Experimental results

## Sr1.96Ca0.04NiWO6 (I4/m)
Experimental results
unit cell: a = 5.57 Å, c = 7.92 Å

## Eu4Mo4O11 (Pbam, 293 K)
Experimental results
unit cell: a = 10.84 Å, b = 16.05 Å, c = 5.7 Å, 13.1 Å³ per atom

## H8C3NCl (P21/c, 293 K)
Experimental results
unit cell: a = 5.25 Å

## Er4Ti(SeO)4 (C2/m, powder, 295 K)
Experimental results
unit cell: a = 15.5 Å, c = 9.54 Å

## C5H4 (P21, 120 K)
Experimental results
unit cell: 9.3 Å³ per atom

## CuPC2O6 (Pbca)
Experimental results
unit cell: a = 8.61 Å, b = 9.89 Å, c = 11.73 Å, 12.5 Å³ per atom

## C21H12F7N2O2 (P-1, 100 K)
Experimental results
unit cell: 10.7 Å³ per atom

## Li2InAu (F-43m)
Experimental results
unit cell: a = 6.47 Å, 16.9 Å³ per atom

## BiTe (P-3m1, powder)
Experimental results
unit cell: a = 4.43 Å

## Sm2Rh3Ga (R-3m, polycrystal)
Experimental results
unit cell: c = 11.89 Å

## K2CoH12S2O14 (P21/c)
Experimental results
unit cell: 10.6 Å³ per atom

## FeAl2O4 (Fd-3m)
Experimental results
unit cell: a = 8.17 Å